The valence and conduction bands of BiOBr0.875I0.125 are separated by 2.0 eV. CuTe2Br has a 1.2 eV band gap. Take the band gap of CsPbBr2.7Cl0.3 to be about 2.36 eV. Cs2TiBr6 has a 1.8 eV band gap.